Energy gap
- Cu₂MgSnS₄: 1.6 eV
- CeInCu₂: 0 eV
- CuZr₂: 0 eV
- Cs₅Cu₃Cl₆I₂: 3.74 eV